The valence and conduction bands of Ni3TeO6 are separated by around 2.6 eV.

It takes around 2.44 eV to lift an electron across the forbidden gap of Sr2Sb2S3O2.

What is the forbidden gap of Sm2CuO4? It is around 1.2 eV.

Consider BiCuSO, which has a forbidden gap of 1.07 eV.

The forbidden gap in SrO amounts to around 5.8 eV.

Na2W4O13 possesses a forbidden gap of approximately 3.1 eV.

The forbidden gap of Sr2ScO3CuS is 3.17 eV.

NiWO4 (Eg = 2.97 eV) is a semiconductor.

CsNbWO6 is a wide-gap material whose forbidden gap is about 3.5 eV.

Take the forbidden gap of SnWO4 (α) to be approximately 1.7 eV.